The band gap is 2.87 eV for C5H6ClN3O2, 5.96 eV for BN (hexagonal), 2.31 eV for Mn2As4H32S16N8, 0.89 eV for Sr3BiN, 0 eV for Ti2InN and 4.2 eV for SrSiN2.